Ge (Fd-3m, transverse) by measurement -> electron mass 0.081 mₑ